The forbidden gap is 2.29 eV in Pb2GeS4, against 1.9 eV in PbO (tetragonal). NbPbS3 has no forbidden gap: it is a metal. PbS is known to have a forbidden gap of about 0.41 eV. The valence and conduction bands of CsPbBr0.3Cl2.7 are separated by about 2.86 eV. PbCl2 has a forbidden gap of 4.88 eV.